Sc2S3 is a semiconductor with a band gap of approximately 2.8 eV.

ScGe2 is a metal, with no band gap.

What is the band gap of ScNbO4? It is approximately 4.8 eV.

What is the band gap of Sc3NiC4? It has none, as it is a metal.

Al2Sc has a band gap of 0 eV. It is a metal.

Another example is Ba3Sc2Cu2Se2O5, with a band gap of approximately 3.09 eV.

Re2Sc is metallic, so its band gap is 0 eV.

Sc has no band gap: it is a metal.

The band gap in ScPO4 amounts to about 7.2 eV.

The valence and conduction bands of Sc(IO3)3 are separated by about 4.52 eV.